Gap
- HfS1.36Se0.64: 1.66 eV
- CsEuAsS₃: 2.0 eV